The bandgap in Ba3In2Cu2Se2O5 amounts to approximately 1.32 eV. The bandgap in CuTe2Cl amounts to approximately 1.2 eV. It takes 1.2 eV to lift an electron across the bandgap of CuTe2I. For CuCo2S4, the bandgap is zero. Eg(Cu3PSe4) = 1.35 eV. The bandgap in CuSbPbS1.5Se1.5 amounts to 1.06 eV. Take the bandgap of CuTeCl to be around 1.4 eV. The bandgap of YCu2 is 0 eV, as it is metallic. The conduction band of Cu6Si6O24H12 lies around 3.8 eV above its valence band. Consider Cu2FeSnS4, which has a bandgap of 1.5 eV.